Experimental results

## AlVFe2 (Fm-3m, polycrystal): Effective moment g*sqrt(J(J+1)), with fitted J = 3/2 and g = 1.93, of each dilute native magnetic defect (about 0.0037 per formula unit) in nominally stoichiometric Fe2VAl. The authors attribute the defects to Fe-on-V antisites, probably paired with V-on-Fe antisites; the site was inferred, not observed, and this is not a saturation moment
Experimental results
value: 3.7 muB per defect